## CaGa (Cmcm): Solubility limit in CrB-type CaGa1-xSnx: the largest Ga fraction (1-x) reached by the solid solution that starts from CaSn, so it spans x = 0.59 to 1. From the other end, almost no Sn replaces Ga in CaGa itself
Experimental results
value: 0.41 Ga fraction of the Ga/Sn site